With a forbidden gap of 1.8 eV, Cu2BaSnSeS3 is a semiconductor.

Cu2ZnGeS4 (orthorhombic) has a wider forbidden gap (2.1 eV) than Cu2Ga4Te7 (1.04 eV).

CuAlBr2Cl2 has a 4.39 eV forbidden gap.

The forbidden gap of Cu3LuS3 (1.5 eV) is narrower than that of Sr2GaO3CuS (2.43 eV).